Table 8. Bandgap of some solids
Material	Eg (eV)
Ca4Bi6O13	2.82
Dy2O2Bi	0
PrO2	2.0
CuNbO3 (monoclinic)	2.0
CsTe2O6	1.36
BaZr0.84Fe0.16O3	3.0
Ti0.9688V0.0312O2	3.22
Li3CuO3	0.88
DyOBr	5.41
GdAl3(BO3)4	7.08